Values from experiment

composition	birefringence (measured)
BaTiS3 (P63cm, at 4000 nm)	0.8
KSrCO3F (P-6m2, at 532 nm)	0.11